The band gap is 0 eV for LuMo6Se8, 4.57 eV for Na2MoO4, 0 eV for Mo6Te8 and 0.98 eV for Mo0.91W0.09Te2.